CuSe2Cl has a forbidden gap of 1.45 eV.

Another example is TlHgCl3, with a forbidden gap of about 2.74 eV.